Sb5O7I is a wide-gap material with a bandgap of 3.3 eV. BaZn(TeO3)Cl2 is a wide-gap material. Its bandgap is around 4.48 eV. What is the bandgap of Ba2CoO2Ag2Se2? It is approximately 1.49 eV. Take the bandgap of SrCu2O2 to be approximately 3.3 eV. The bandgap of strontium iron niobate (2.06 eV) is narrower than that of Be0.6Zn0.4O (5.01 eV).